| composition | magnetic order, measured |
|---|---|
| Nd2NiO4 (P42/ncm, of the Nd moments, for Nd) | antiferromagnetic |
| GaNi3 (Pm-3m) | none |
| Ce(Ru0.5Fe0.5)2Al10 (Cmcm, orthorhombic YbFe2Al10-type, 5 K) | antiferromagnetic |
| FeAsS (P21/c, diamagnetic) | none |
| PrPt (Cmcm, at 4.2 K, by neutron diffraction, on a polycrystal) | ferromagnetic |
| PrTl3 (Pm-3m, down to 3 mK, by nuclear adiabatic demagnetisation) | none |
| CaIrO3 (Cmcm, post-perovskite) | antiferromagnetic |
| BaMn2Sb2 (I4/mmm, tetragonal ThCr2Si2-type, 6 K) | antiferromagnetic |
| CoSiU (Pnma, from magnetic properties and specific heat) | none |
| Ce3TiSb5 (P63/mcm, of the Ce moments, at 2 K, by magnetisation and specific heat, on a single crystal, for Ce) | antiferromagnetic |
| Ce3Pt23Si11 (Fm-3m, cubic Ce3Pt23Si11 type) | ferromagnetic |
| MnNiO3 (R-3, by neutron diffraction) | ferrimagnetic |
| Eu2In (Pnma, ceramic, orthorhombic Co2Si-type, 5 K) | ferromagnetic |
| Cs3CoCl5 (I4/mcm) | antiferromagnetic |
| CoC2(SN)2 (C2/m, at 1.5 K, by neutron diffraction, on a powder) | antiferromagnetic |
| Sm2Ti2O7 (Fd-3m, cubic pyrochlore, 0.05 K) | antiferromagnetic |
| TbHg (Pm-3m, by neutron diffraction) | ferromagnetic |
| AlRuU (P-62m) | none |
| Sr(FeSb3)4 (Im-3, nearly ferromagnetic) | none |
| CuO4Se (Pnma, in a collinear A-type pattern, at 7.2 K, by neutron diffraction, on a powder) | antiferromagnetic |
| Sr2NiO2Cu2Se2 (I4/mmm, powder, tetragonal Sr2Mn3Sb2O2 type, 5 K) | antiferromagnetic |
| DyCuAs2 (P4/nmm, k = (0, 0, 1/2), at 4.2 K, by resonant x-ray scattering, on a single crystal) | antiferromagnetic |
| CeTe2 (P4/nmm, Cu2Sb-type tetragonal) | antiferromagnetic |